Sr2TiO3F2 possesses a forbidden gap of about 3.36 eV.

Sr2InO3CuSe has a forbidden gap of about 1.88 eV.